Reported measurements

| compound | value [1e-6 eV/bar], experimental |
|---|---|
| TiO2 (P42/mnm): Hydrostatic pressure coefficient dEg/dP of rutile's direct-forbidden band gap (positive: the gap widens on compression), from deformation potentials measured under uniaxial stress along [001], [100] and [110] | 1.17 |